Experimental results

composition	Ce3+ absorption energy (experimental) [eV]
CaSc2O4 (Pnma)	2.8